How wide is the gap in Cu0.735Ga0.71Ge0.285S2? It's about 2.11 eV. LaCoGe3 is a metallic conductor, and has no gap. The gap in Cu2.10Zn1.02Ge0.77Si0.20Se4 amounts to around 1.41 eV. Ge7Ir3 is a metal (E_g = 0 eV).